What is the gap of RhP? It has none, as it is a metal. What is the gap of In3As1.989P1.011? It is about 0.7 eV. P (black) possesses a gap of 0.3 eV. Nb₃P has no gap: it is a metal. Tl₃Bi₃(PS₄)₄ has a 1.88 eV gap. BaOs₄P₁₂ is metallic, so its gap is 0 eV.